Experimental results

compound & method & value [1e-3 1/GPa] \\
\hline
Ba(FeAs)2 (I4/mmm, powder, 150 K): Compressibility of the Ba-As bond in tetragonal BaFe2As2, -(1/d)(dd/dP), up to 6 GPa at 150 K; positive means that the bond shortens under pressure & experiment & 6.9 \\
V2Zn3O8 (Cmce, powder, Cmce setting, 295 K): Linear compressibility of the a axis (6.04 Å, Cmce setting) of Zn3V2O8 under hydrostatic pressure, not biaxial strain: fractional shortening per GPa, positive meaning contraction, from room-temperature data up to 15 GPa & experiment & 2.9 \\
GaCuO2 (R-3m, 3-layer polytype, (hexagonal setting): Linear compressibility of the c axis (hexagonal setting) of delafossite CuGaO2 under hydrostatic pressure, -(1/c)(dc/dP); positive means the axis shortens & experiment & 0.75 \\
Ga2O3 (C2/m, nanostructure): Linear compressibility of the b axis (3.04 A, C2/m) of free-standing 14 nm beta-Ga2O3 nanocrystals at room temperature: fractional shortening per GPa of hydrostatic pressure (positive = the axis shrinks) & experiment & 1.3 \\
Al2SiO5 (P-1): Linear compressibility of the mean Al-O bond length in kyanite's Al2 octahedron, 0 to 4.56 GPa (positive means shortening under pressure) & experiment & 1.98 \\
LiIO3 (P63, 295 K): Slope of the axial ratio c/a of hexagonal α-LiIO3 with pressure, d(c/a)/dP, at room temperature up to 23.0 GPa; negative means c/a falls under compression (c shrinks faster than a) & experiment & -6.187 \\
CdCO3 (R-3c, powder, 295 K): Mean volume compressibility, -d(V/V0)/dP from a linear fit over 0 to 7.3 GPa at room temperature (positive means the cell shrinks under pressure); second of two runs, with V0 from the recovered sample & experiment & 8.9 \\
ScBO3 (R-3c, powder, along c): Linear compressibility of the c axis (hexagonal axes) at ambient pressure, -(1/c)(dc/dP), from a Murnaghan fit to lattice constants over 0-18.1 GPa at room temperature; positive means c shrinks under pressure & experiment & 3.6 \\
ZnCO3 (R-3c, powder): Mean linear compressibility of the hexagonal c axis, -(Δc/c0)/ΔP, under hydrostatic pressure from 0 to about 8 GPa at room temperature; positive means that c shortens (second of two runs) & experiment & 4.06 \\
Ca2SnO4 (Pbam, powder, 295 K): Linear compressibility of the a axis (a = 5.7496 Å, Pbam) at room temperature, -(1/a) da/dP; positive means the axis shortens under hydrostatic pressure. Data reach about 20 GPa; the fitted range isn't stated, so it needn't be the zero-pressure limit & experiment & 1.91 \\
B13N2 (R-3m, powder, 295 K): Linear compressibility of the hexagonal c axis at room temperature, -dln(c)/dP (positive means c shrinks under pressure), as found in an earlier study of 2009 & experiment & 1.8 \\
InBO3 (R-3c, powder, 295 K): Linear compressibility of the c axis (along [0001]) under hydrostatic pressure, not biaxial strain: -(1/c) dc/dP at zero pressure and room temperature, from a fit over 0-31.6 GPa; positive means the axis shortens under pressure & experiment & 3.49 \\